Table 6. Gap of some solids
Material	Eg (eV)
Ga0.995B0.005Se	1.96
CuGaS1.5Se0.5	2.29
ZnSe0.91Te0.09	2.42
ZnCr2Se4	1.28
CsZnErSe3	2.63
BaGa2SiSe6	2.88
SrZnSnSe4	2.14
NaYbSe2	1.9
silver indium selenide (AgInSe2)	1.23
BaCuSeF	3.0